SiZr3 has no band gap: it is a metal. The conduction band of Ce6Si4S17 lies 2.56 eV above its valence band. Ce3Br(SiS4)2 is a semiconductor. Its band gap is 2.82 eV. Silica (SiO2) has a band gap of about 9.0 eV. For K2EuSiSe5, $E_g$ = 2.0 eV. TaReSi is metallic, so its band gap is 0 eV. For Ba2Si5N8, the band gap is 4.43 eV. Another example is SrSi2O2N2, with a band gap of 5.88 eV. LaNi9Si4 has a band gap of 0 eV. It is a metal. How wide is the band gap in BaYSi4N7? It's 4.9 eV.